| Crystal | Band gap (eV) |
|---|---|
| HfS0.51Se1.49 | 1.35 |
| HfNi2Sn | 0 |
| Cs2HfCl6 | 5.6 |
| HfZn2 | 0 |
| SmHfO2N | 2.85 |
| HfGe2 | 0 |
| Ba4Hf1.056Zr2.944S12 | 1.88 |
| Hf3SeS5 | 1.73 |
| BaHf0.176Zr0.824S3 | 1.88 |
| RbHfCuS3 | 1.7 |